Some typical values of the gap are 1.33 eV for In2FeS3.6Se0.4 and 4.13 eV for NdInO₃.